Reported measurements

- WSe2 (P63/mmc, monolayer): hole mass (lab-measured) 0.45 m_e